Values from experiment

TlFeS2 (C2/m, for Fe) was studied experimentally, and its ordered moment equals 1.85 μB.
ErMn6Sn6 (P6/mmm, hexagonal MgFe6Ge6-type, for Er, 4.2 K) was studied experimentally, and its ordered moment equals 8.9 μB.
CoPt (P4/mmm, on a powder, for Co) was studied experimentally, and its ordered moment equals 1.7 μB.
As measured, Sr3Fe2O5 (Immm, at 1.4 K, by neutron diffraction, on a powder, for Fe) is found to have an ordered moment of 2.76 μB.